Gap
- Sr2GaO3CuS: 2.43 eV
- Ga2.25As0.75Se2.25: 1.7 eV
- Gd2SiO5: 5.95 eV
- GdBrH2: 2.66 eV
- Gd2CCl2: 0.39 eV
- Gd4O4Se3: 1.46 eV
- Gd2MoO6: 3.28 eV
- Y2GdSbO7: 2.44 eV
- BaGdCuSe3: 1.96 eV
- CsGdZnS3: 3.7 eV